With an energy gap of around 3.3 eV, CsSn₂Br₅ is a wide-gap material.

C₈Cs is a metal (E_g = 0 eV).